Values from experiment

When Sr5Sn2As6 (Pbam, 150 K) is measured, the unit cell is a = 12.482 Å, b = 14.137 Å, c = 4.244 Å, 28.80 Å³ per atom.
Researchers measured NbTe4Cl4O (P-1, 200 K) and found that its unit cell is 28.48 Å³ per atom.
Researchers measured In0.756Pd0.924Au0.32 (Pm-3m) and found that its unit cell is a = 3.244 Å.
Researchers measured Yb2Zr2O7 (Fm-3m) and found that its unit cell is a = 5.16 Å.
When Hg4CdGaInTe8 (F-43m) is measured, the unit cell is a = 12.578 Å.
When C8H11Cl2CuN2 (P-1, 193 K) is measured, the unit cell is 10.51 Å³ per atom.
When KAu2 (P63/mmc) is measured, the unit cell is a = 5.623 Å, c = 9.791 Å.
Researchers measured ZrTe (P-6m2) and found that its unit cell is a = 3.76 Å, c = 3.86 Å, 23.63 Å³ per atom.
Researchers measured KMgPH2O5 (Pmn21, 224 K) and found that its unit cell is a = 5.567 Å, b = 8.219 Å, c = 4.784 Å, 10.95 Å³ per atom.
When C8H15IN2O (P21/c, 293 K) is measured, the unit cell is 10.21 Å³ per atom.
Researchers measured MnH8C2S2N2O4 (P21/c) and found that its unit cell is 13.06 Å³ per atom.
Researchers measured LaBO3 (P21/m) and found that its unit cell is a = 6.348 Å, b = 5.084 Å, c = 4.186 Å.
When Fe2.58Al0.23O4 (Fd-3m) is measured, the unit cell is a = 8.359 Å.
Researchers measured Bi4Te3 (R-3m, powder) and found that its unit cell is c = 41.922 Å.
Researchers measured C4H4NO5 (P-1, 293 K) and found that its unit cell is 9.84 Å³ per atom.
Researchers measured CoC6O4N18H18Cl2 (P3, 298 K) and found that its unit cell is a = 9.413 Å, c = 6.151 Å, 9.63 Å³ per atom.
Researchers measured TlV3O8 (P21/m, 110 K) and found that its unit cell is a = 4.97 Å.
When Zn2Gd3Sb3O14 (R-3m, powder, tripod kagome, rhombohedral pyrochlore derivative, hexagonal setting, 300 K) is measured, the unit cell is a = 7.403 Å, c = 17.205 Å.
Researchers measured HfFeSi (Pnma, powder) and found that its unit cell is c = 7.155 Å.
When TiO2 (Pnma) is measured, the unit cell is a = 9.459 Å, b = 2.958 Å, c = 4.902 Å, 11.43 Å³ per atom.
Researchers measured TbScSb (P4/nmm, powder, 300 K) and found that its unit cell is a = 4.312 Å, c = 8.135 Å.
When AsS (P21/c, 293 K) is measured, the unit cell is 24.95 Å³ per atom.
When SiO2 (Pc, 293 K) is measured, the unit cell is 15.73 Å³ per atom.
When LiNb0.07Ta0.93O3 (R3c) is measured, the unit cell is a = 5.152 Å, c = 13.782 Å.